{"formula": "TiZn2O4 (Fd-3m, 298.15 K)", "source": "measured", "formation enthalpy [kJ/mol]": -1652}
{"formula": "Rb2SnCl6 (Fm-3m, powder, 298 K)", "source": "measured", "formation enthalpy [kJ/mol]": -1529}
{"formula": "SnSe (Pnma)", "source": "measured", "formation enthalpy [kJ/mol]": -89.96}
{"formula": "MnP (Pnma, powder)", "source": "measured", "formation enthalpy [kJ/mol]": -96.3}
{"formula": "LiH2BrO (Cmcm, powder, 298.15 K)", "source": "measured", "formation enthalpy [kJ/mol]": -662.4}
{"formula": "Cu0.824Ni0.374Sn (P63/mmc, 298 K)", "source": "measured", "formation enthalpy [kJ/mol]": -35.61}
{"formula": "BP (F-43m, 298 K)", "source": "measured", "formation enthalpy [kJ/mol]": -115.5}
{"formula": "GaPd2 (Pnma, powder)", "source": "measured", "formation enthalpy [kJ/mol]": -193.2}
{"formula": "Li7Sn2 (Cmmm, powder)", "source": "measured", "formation enthalpy [kJ/mol]": -360.9}
{"formula": "AlN (P63mc)", "source": "measured", "formation enthalpy [kJ/mol]": -311.1}
{"formula": "KNH2 (P21/m, 298 K)", "source": "measured", "formation enthalpy [kJ/mol]": -129}
{"formula": "Hg2Cl2 (I4/mmm)", "source": "measured", "formation enthalpy [kJ/mol]": -265.2}
{"formula": "InSe (R3m, at 298 K)", "source": "measured", "formation enthalpy [kJ/mol]": -118}
{"formula": "MnS2 (Pa-3, 298 K)", "source": "measured", "formation enthalpy [kJ/mol]": -210}
{"formula": "AgI (P63mc, at 298 K, from a thermochemical table)", "source": "measured", "formation enthalpy [kJ/mol]": -62}
{"formula": "Cu20Ni39Sn41 (P63/mmc, 298 K)", "source": "measured", "formation enthalpy [kJ/mol]": -2610}
{"formula": "RbBrO3 (R3m, 298.15 K)", "source": "measured", "formation enthalpy [kJ/mol]": -367.3}
{"formula": "CsHF2 (I4/mcm, 298.15 K)", "source": "measured", "formation enthalpy [kJ/mol]": -923.9}
{"formula": "HfB2 (P6/mmm, 298 K)", "source": "measured", "formation enthalpy [kJ/mol]": -328.5}
{"formula": "FeCr2O4 (Fd-3m, 298 K)", "source": "measured", "formation enthalpy [kJ/mol]": -1450}
{"formula": "Mg2Pt (I4/mcm, at 298 K, by solution calorimetry)", "source": "measured", "formation enthalpy [kJ/mol]": -196}
{"formula": "Mn2O3 (Pbca, powder, 298.15 K)", "source": "measured", "formation enthalpy [kJ/mol]": -961.5}
{"formula": "Ca2Ag7 (Cmcm, by solution calorimetry)", "source": "measured", "formation enthalpy [kJ/mol]": -169}
{"formula": "Gd2SO2 (P-3m1, powder)", "source": "measured", "formation enthalpy [kJ/mol]": -1744}
{"formula": "NaBH4 (Fm-3m, powder, 298.15 K)", "source": "measured", "formation enthalpy [kJ/mol]": -183.4}
{"formula": "BaUO4 (Pbcm)", "source": "measured", "formation enthalpy [kJ/mol]": -1994}
{"formula": "K2SnCl6 (Fm-3m, powder, 298 K)", "source": "measured", "formation enthalpy [kJ/mol]": -1482}
{"formula": "MgCO3 (R-3c, 298.15 K)", "source": "measured", "formation enthalpy [kJ/mol]": -1112}
{"formula": "InS (Pnnm, 298 K)", "source": "measured", "formation enthalpy [kJ/mol]": -140}
{"formula": "Ti5Ge3 (P63/mcm, powder, 298 K)", "source": "measured", "formation enthalpy [kJ/mol]": -558.4}
{"formula": "BN (F-43m, powder, 298.15 K)", "source": "measured", "formation enthalpy [kJ/mol]": -266.9}
{"formula": "AlH3 (R-3c, powder)", "source": "measured", "formation enthalpy [kJ/mol]": -11.4}